Values from experiment

By experiment, one obtains for CaF2 (Fm-3m, 298 K) a shear modulus of 42.7 GPa.